Nb0.875Ti0.125 has no bandgap: it is a metal. With a bandgap of 2.59 eV, Ti0.875V0.125O2 is a semiconductor. The bandgap in Cu3TiO4 amounts to 2.15 eV. KTiAsO5's bandgap is 3.29 eV. Take the bandgap of SrTiO3 to be about 3.2 eV. Ti0.75Zr0.25 is a metal ($E_g$ = 0 eV).